The band gap is 7.08 eV for GdAlO3, 5.3 eV for Gd2O3, 2.1 eV for GdScS3, 0 eV for GdRh2Si2, 1.88 eV for Gd2Ti2S2O5, 4.5 eV for CaGdAlO4, 4.9 eV for Gd2Sn2O7, 1.8 eV for LaGdCuO4, 1.7 eV for Gd2SnSe5 and 1.2 eV for GdMnO3.